compound & method & Debye temperature [K] \\
\hline
Co1.1Fe0.9CrGa (F-43m, quaternary Heusler, LiMgPdSn type, calorimetric) & experiment & 426 \\
Co (P63/mmc) & experiment & 460 \\
Sn0.6In0.4Te (Fm-3m, rock salt, calorimetric) & experiment & 183 \\
Nb (Im-3m, calorimetric) & experiment & 259 \\
Rh0.6Ru0.4 (Fm-3m, calorimetric) & experiment & 527.9 \\
BaCo1.94Ir0.06As2 (I4/mmm, calorimetric) & experiment & 283 \\
BaPb3 (R-3m, calorimetric) & experiment & 133 \\
CaRhO3 (Pnma, from the heat capacity) & experiment & 530 \\
KCl (Fm-3m, elastic, 273 K) & experiment & 224 \\
Y(BRh)4 (P42/nmc, calorimetric) & experiment & 505 \\
LaOs4Sb12 (Im-3, calorimetric) & experiment & 270 \\
LiH (Fm-3m, elastic, 300 K) & experiment & 1083 \\
Zr(WO4)2 (P213, calorimetric) & experiment & 311 \\
Pr(Sb3Ru)4 (Im-3, calorimetric) & experiment & 231 \\
Cd (P63/mmc, elastic) & experiment & 213 \\
AuGa2 (Fm-3m, calorimetric) & experiment & 192 \\